CuFe₂Ge₂
Band gap: 0 eV

CuZr₂
Band gap: 0 eV

RbCuZrSe₃
Band gap: 0.95 eV

NaHfCuSe₃
Band gap: 1.3 eV

CuGa0.95In0.05S2
Band gap: 2.41 eV

copper(I) azide
Band gap: 4.17 eV

Cu₃YS₃
Band gap: 1.78 eV

copper diphosphide (CuP₂)
Band gap: 1.55 eV

copper tungsten sulfide (Cu₂WS₄)
Band gap: 2.1 eV

Cu2GeS1.2Se1.8
Band gap: 1.26 eV